OsW2 is a metal, with no band gap. For RuW, the band gap is zero. What is the band gap of RbWTaO6? It is around 3.8 eV. What is the band gap of NaFe(WO4)2? It is about 2.3 eV. The band gap of MoWS4 is 1.4 eV. For wolfram, the band gap is zero.